Table 5. Gap of some solids
Material	Eg (eV)
GaInP2	1.9
Cu0.735Ga0.71Ge0.285S2	2.11